ZrGeTe4 is a semiconductor. Its gap is approximately 0.5 eV.

For zirconium disilicide, the gap is zero.

GeIrZr is metallic, so its gap is 0 eV.

The accepted value for the gap of Rb2ZrCl4Br2 is 3.78 eV.

Ba2Hf0.96Zr1.04S6 is characterized by a gap of about 1.92 eV.

Consider SnZr0.58Ti0.42Se3, which has a gap of about 0.78 eV.

For ZrRuSi, the gap is zero.

The gap of Zr5Ge3 is 0 eV, as it is metallic.

ZrSSe possesses a gap of 1.46 eV.

For zirconium pyrovanadate (ZrV2O7), E_g = 2.05 eV.